YBa2Cu3O6's band gap is 1.7 eV.

With a band gap of about 3.25 eV, CsBa2Nb3O10 is a wide-gap material.

Ba2As2Se5 (Eg = 1.45 eV) is a semiconductor.

Ba2FeBiS5 is a semiconductor with a band gap of about 1.28 eV.